CuGaS1.5Se0.5
Gap: 2.29 eV

Li₃GaP₂
Gap: 2.18 eV